Measured properties

composition & method & value [1] \\
\hline
Ge3(BiO3)4 (I-43d): EPR g factor of dilute Cr3+ (3d3, spin 3/2) on the Bi site of Bi4Ge3O12, with the field parallel to the site's trigonal <111> axis (free electron: 2.0023). This is the minority Cr centre; most Cr is Cr4+ on the Ge site & experiment & 1.958 \\
Ce(SiRu)2 (I4/mmm, 300 K): Poisson ratio -(strain along [010])/(strain along [100]) for uniaxial stress along [100] at 300 K, from measured elastic constants; positive means the other in-plane axis lengthens when [100] is compressed and shortens when it is stretched & experiment & 0.084 \\